Experimental results

- YPO4 (I41/amd, from the absorption and Stokes shift): Ce3+ emission energy (measured) 3.72 eV
- Be2La2O5 (C2/c, from the absorption and Stokes shift): Ce3+ emission energy (measured) 2.79 eV
- Ca3Sc2Si3O12 (Ia-3d, from the absorption and Stokes shift): Ce3+ emission energy (measured) 2.43 eV